For BaIrO3, the gap is around 0.15 eV.

What is the gap of Ir2Ga9? It has none, as it is a metal.

IrTe2 is a metal (Eg = 0 eV).

The gap of CuIr2S4 is approximately 0.15 eV.

The gap of LaIrSi is 0 eV, as it is metallic.

The gap of Ir3La7 is 0 eV, as it is metallic.

SrIr4In2Ge4 has a 0.25 eV gap.

The gap of Ir2Sc is 0 eV, as it is metallic.

The gap of UIr3 is 0 eV, as it is metallic.

ZrIr2 is a metal (Eg = 0 eV).